Cd4HgTe5 possesses a bandgap of 1.05 eV.

For BaHg, the bandgap is zero.

Cs2HgSn3S8 is a semiconductor with a bandgap of about 2.72 eV.

How wide is the bandgap in BaHgSnSe4? It's approximately 1.98 eV.

In1.2Ga0.8HgSe4 exhibits a bandgap of 1.79 eV.

$E_g$(Hg3S2Cl2) = 2.56 eV.

Another example is Cs2HgSe2, with a bandgap of approximately 2.9 eV.

Hg3Zr is a metal, with no bandgap.

With a bandgap of around 0.14 eV, Cd0.245Hg0.755Te is a narrow-gap material.

ZnHg3S2Cl4's bandgap is about 2.65 eV.